For Bi2Pb, the energy gap is zero. With an energy gap of approximately 3.46 eV, bismuth calcium niobate is a wide-gap material. The valence and conduction bands of RbBiGeS4 are separated by 2.23 eV. Bi2O3 (α) has a 2.85 eV energy gap. BiOBr0.375I0.625 has a wider energy gap (1.76 eV) than CuBi(PSe3)2 (1.2 eV). RuBi3 is a metal (E_g = 0 eV). Ba2Bi3 is metallic, so its energy gap is 0 eV. Bismuth zirconate's energy gap is around 2.27 eV. It takes 1.7 eV to lift an electron across the energy gap of bismuth cobaltite.